Experimental results

Task: give the experimental result for LiGaS2 (Pna21, powder, along b, 303 to 723 K).
Answer: linear thermal expansion coefficient 18.9 10⁻⁶/K

Task: give the experimental result for Pt3.973Rh1.027 (Fm-3m, 293 K).
Answer: linear thermal expansion coefficient 8.846 10⁻⁶/K

Q: What linear thermal expansion coefficient has been measured for Ca2Sb2O7 (Imma, powder, 298 to 1273 K)?
A: 9.07 10⁻⁶/K.

Task: give the experimental result for Ca2NiN2 (I4/mmm, powder, in the basal plane, 293 to 873 K).
Answer: linear thermal expansion coefficient 18 10⁻⁶/K

Task: give the experimental result for HfSiO4 (I41/amd, in the basal plane, 298 to 1073 K).
Answer: linear thermal expansion coefficient 3.2 10⁻⁶/K

Task: give the experimental result for HfSiO4 (I41/amd, in the basal plane, 293 to 1293 K).
Answer: linear thermal expansion coefficient 3.1 10⁻⁶/K

Task: give the experimental result for BaAlBO3F2 (P-6, along c, from 303 to 1,073 K).
Answer: linear thermal expansion coefficient 48.1 10⁻⁶/K

Q: What linear thermal expansion coefficient has been measured for AuSn4 (Aea2, along a, 298 K)?
A: 22.92 10⁻⁶/K.

Task: give the experimental result for Cr2TeO6 (P42/mnm, powder, 295 to 973 K).
Answer: linear thermal expansion coefficient 4.79 10⁻⁶/K

Q: What linear thermal expansion coefficient has been measured for SrZrO3 (Pnma, 295 K)?
A: 8.77 10⁻⁶/K.

Q: What linear thermal expansion coefficient has been measured for IrSi (Pnma, powder, 298 to 1373 K)?
A: 9.69 10⁻⁶/K.

Q: What linear thermal expansion coefficient has been measured for Y2Si2O7 (C2/m, powder, along c, 298.15 to 1773.15 K)?
A: 1.41 10⁻⁶/K.

Q: What linear thermal expansion coefficient has been measured for NpO2 (Fm-3m, 295 to 973 K)?
A: 9.5 10⁻⁶/K.

Task: give the experimental result for Ti0.83Nb0.17 (Cmcm, orthorhombic alpha'' martensite, along b, 323 to 588 K).
Answer: linear thermal expansion coefficient -60.6 10⁻⁶/K

Task: give the experimental result for Mn0.7Zn0.3O (Fm-3m, 298 K).
Answer: linear thermal expansion coefficient 10.4 10⁻⁶/K

Task: give the experimental result for LiInSe2 (Pna21, powder, 303 to 703 K).
Answer: linear thermal expansion coefficient 9.97 10⁻⁶/K

Q: What linear thermal expansion coefficient has been measured for NaF (Fm-3m, powder, 303 K)?
A: 32.2 10⁻⁶/K.

Task: give the experimental result for NaZnSb (P4/nmm, powder, tetragonal PbClF (Cu2Sb) type, along c, 298 to 868 K).
Answer: linear thermal expansion coefficient 33.9 10⁻⁶/K

Task: give the experimental result for Mn2Sb (P4/nmm, along c, 295 K).
Answer: linear thermal expansion coefficient 14 10⁻⁶/K

Q: What linear thermal expansion coefficient has been measured for Tm2O3 (Ia-3, polycrystal, 298 to 2653 K)?
A: 8.74 10⁻⁶/K.

Task: give the experimental result for Sr0.97Ba0.03Al2Si2O8 (P21/c, monoclinic paracelsian-type, 300 K).
Answer: linear thermal expansion coefficient 5.67 10⁻⁶/K

Q: What linear thermal expansion coefficient has been measured for MgSiO3 (Pnma, give or take 2.7, from 298 to 381 K, by x-ray diffraction, on a single crystal)?
A: 7.3 10⁻⁶/K.

Q: What linear thermal expansion coefficient has been measured for Si2N2O (Cmc21, polycrystal, 100% dense, 293 to 1073 K)?
A: 3.55 10⁻⁶/K.

Q: What linear thermal expansion coefficient has been measured for KClO4 (Pnma, 298 K)?
A: 51 10⁻⁶/K.